What is the band gap of Sb2Os? It is 0.2 eV. $E_g$(OsAs2) = 0.9 eV. For LaOs4P12, the band gap is zero. OsNb is metallic, so its band gap is 0 eV. Consider CeOs4P12, which has a band gap of approximately 0.3 eV. For HfOs2, the band gap is zero. NpOs2 is a metal, with no band gap. Another example is La3NbO7, with a band gap of around 3.9 eV. Li2Co(WO4)2 is known to have a band gap of 2.96 eV. GdNbO4 ($E_g$ = 4.93 eV) is a wide-gap material.